{"formula": "K2SnCl6 (Fm-3m, powder): Lattice constant along the fourfold axis of tetragonal P4/mnc K2SnCl6 (corresponds to cubic a)", "source": "measured", "value [A]": 9.98}
{"formula": "PtO2 (P42/mnm, value, setting): Lattice constant b of PtO2 in the orthorhombic CaCl2-type phase (beta-PtO2, Pnnm), the distorted form of rutile: the longer of the two axes that are equal in rutile (absolute value, setting a < b)", "source": "measured", "value [A]": 4.537}
{"formula": "WO3 (P21/c, nanostructure, (P21/n setting): Lattice constant a (P21/n setting) of monoclinic WO3 doped with Cu (nominal 1 wt% CuCl2 added in synthesis), down from 7.2974 A in the undoped sample", "source": "measured", "value [A]": 7.2838}
{"formula": "AlF3 (R-3c, powder, 295 K): Hexagonal lattice constant a of R-3c AlF3 compressed to 39.1 GPa, down from 4.9295 Å at ambient pressure", "source": "measured", "value [A]": 4.239}
{"formula": "MnTe (P63/mmc, powder, 250 K): Lattice constant c of antiferromagnetic MnTe at 250 K under 1 GPa hydrostatic pressure: 6.640 A, down from 6.685 A at ambient pressure and 250 K", "source": "measured", "value [A]": 6.64}
{"formula": "CaIrO3 (Cmcm, powder): Lattice constant a (Cmcm) under 2.17 GPa at room temperature, down from 3.14341 Å at zero pressure", "source": "measured", "value [A]": 3.1332}
{"formula": "Sb2Te (P-3m1, powder): Stacking-axis length c of Sb2Te-type Sb70Te30 with 7.5 at.% Sn, down from 17.618 A without Sn (the doped cell is slightly sheared and was refined in C2/m)", "source": "measured", "value [A]": 17.414}
{"formula": "HgSe (F-43m): Second shortest of the three pairs of Hg-Se neighbour distances in HgSe after its change from zinc blende to the trigonal cinnabar structure (P3121/P3221), measured under a pressure of 2.25 GPa", "source": "measured", "value [A]": 2.941}
{"formula": "FeSe2 (Pnnm): Lattice constant a (Pnnm) under 1.7 GPa at room temperature (4.801 A at ambient pressure)", "source": "measured", "value [A]": 4.771}
{"formula": "MnTe (P63/mmc, powder, 250 K): Lattice constant a of antiferromagnetic MnTe at 250 K under 0.3 GPa hydrostatic pressure: 4.132 A, down from 4.139 A at ambient pressure and 250 K", "source": "measured", "value [A]": 4.132}
{"formula": "LaB6 (Pm-3m, 300 K): Cubic lattice constant under 4.6 GPa of pressure, down from 4.1581 A at ambient pressure", "source": "measured", "value [A]": 4.1235}
{"formula": "Se (R-3m, powder, 295 K): Lattice constant c (hexagonal axes) of beta-Po-type Se at a pressure of 125 GPa", "source": "measured", "value [A]": 2.776}